SrAuSi3
Band-gap energy: 0 eV

Sr0.97La0.03TiO3
Band-gap energy: 3.12 eV